Some typical values of the band gap are 4.4 eV for Ba3Zn6(TeO6)(Si2O7)2, 4.42 eV for Zn4B6O12Se, 1.4 eV for zinc indium telluride (ZnIn2Te4), 1.32 eV for Co0.6Zn0.4Fe2O4, 0.27 eV for Sr(ZnSb)2 and 1.47 eV for Cu2ZnSiTe4.